Cu2Ga4Te7 is a semiconductor whose band gap is 1.04 eV. Sr2ZnCu2(SO)2 possesses a band gap of around 2.7 eV.